UNi2In is a metal, with no energy gap. For In, the energy gap is zero. With an energy gap of around 3.82 eV, Ga1.2In0.8O3 is a wide-gap material. ZnIn2Se4's energy gap is 1.82 eV. In0.75Tl0.25 is a metal (Eg = 0 eV). For LiBa2InS4, Eg = 3.05 eV.